NaSn0.5Mn0.5S2 exhibits a bandgap of around 0.7 eV. What is the bandgap of HfNi₂Sn? It has none, as it is a metal. How wide is the bandgap in Sr₂SnO₄? It's around 4.6 eV. Nb₄Sn has no bandgap: it is a metal.